How wide is the band gap in Li2BaSnSe4? It's 2.18 eV.

HfNiSn has a 0.49 eV band gap.

What is the band gap of BaSn5? It has none, as it is a metal.

CuSnCrS4 has a band gap of 0.9 eV.

V3Sn is a metal (Eg = 0 eV).

For SnS1.88Se0.12, the band gap is 2.01 eV.

Sn1.03Te has a 0.21 eV band gap.

PtSn4 is a metal, with no band gap.

UCu2Sn is metallic, so its band gap is 0 eV.

Nb3Sn is a metal (Eg = 0 eV).